When YbMn2Sb2 (P-3m1, of the Mn moments, down to 2 K, by susceptibility and heat capacity, on a single crystal, for Mn) is measured, the magnetic order is antiferromagnetic. Researchers measured YbOCl (R-3m, layered trigonal R-3m) and found that its magnetic order is antiferromagnetic. When Na2IrO3 (C2/m, monoclinic layered honeycomb, C2/m) is measured, the magnetic order is antiferromagnetic. When BCeNi4 (P6/mmm, by magnetic susceptibility and magnetisation) is measured, the magnetic order is none. Researchers measured CuDySn (P63mc, collinear, at 1.5 K, by neutron diffraction, on a polycrystal) and found that its magnetic order is antiferromagnetic. When UIrSi3 (I4mm, by magnetisation and heat capacity, on a single crystal, at low temperature) is measured, the magnetic order is antiferromagnetic. Researchers measured CrSb (P63/mmc, hexagonal NiAs-type) and found that its magnetic order is antiferromagnetic. Researchers measured Ni(AsO3)2 (P-31m, with k = (0, 0, 1/2), by neutron diffraction, on a powder, at low temperature) and found that its magnetic order is antiferromagnetic. When TbRhIn5 (P4/mmm, tetragonal HoCoGa5-type, 20 K) is measured, the magnetic order is antiferromagnetic. When CrF2 (P21/c, powder, monoclinic distorted rutile) is measured, the magnetic order is antiferromagnetic. When GdCu2 (Imma, orthorhombic, distorted AlB2-type, 2 K) is measured, the magnetic order is antiferromagnetic. Researchers measured KMnSb (P4/nmm, in a pattern that keeps the crystal's unit cell, by neutron diffraction) and found that its magnetic order is antiferromagnetic.